Some typical values of the forbidden gap are 0 eV for PrTi₂Al₂₀, 0 eV for pentatitanium trisilicide (Ti₅Si₃), 0.2 eV for barium titanium selenide (BaTiSe₃) and 3.17 eV for Ti0.995Cu0.005O2.